BaCu2Ge0.3Sn0.7Se4
Bandgap: 1.57 eV

BaGe2
Bandgap: 1.0 eV

BaPb3
Bandgap: 0 eV

Ba2PbO4
Bandgap: 1.7 eV

BaSnS2
Bandgap: 2.4 eV

BaFe2(PO4)2
Bandgap: 1.5 eV

BaZrS3
Bandgap: 1.81 eV

BaPtSi3
Bandgap: 0 eV

BaPS3
Bandgap: 4.3 eV

BaMnSnS4
Bandgap: 1.9 eV